Laboratory data

| formula | Debye temperature [K], measured |
|---|---|
| BaPb3 (R-3m, calorimetric) | 133 |